How wide is the band gap in Pr2O3? It's 3.8 eV. PrVO4 is a wide-gap material whose band gap is 3.06 eV.